BiSbYO4Cl is a semiconductor with a bandgap of approximately 2.35 eV.

Zinc tin antimonide (ZnSnSb2) is a narrow-gap material. Its bandgap is approximately 0.4 eV.

For FeSb2Te, Eg = 0.27 eV.

HgSb4S8 has a 1.68 eV bandgap.

Bi(SbTe2)3 has a 0.17 eV bandgap.

The conduction band of Ca5Al2Sb6 lies about 0.5 eV above its valence band.